## LaB6 (Pm-3m)
Lab-measured results
unit cell: a = 4.157 Å, 10.26 Å³ per atom

## MnNi2Sn (Fm-3m)
Lab-measured results
unit cell: a = 6.06 Å, 13.91 Å³ per atom

## LaAuSb2 (P4/nmm, powder, tetragonal ZrCuSi2 type)
Lab-measured results
unit cell: a = 4.434 Å, c = 10.472 Å

## AgHgAsS3 (Cc)
Lab-measured results
unit cell: 21.86 Å³ per atom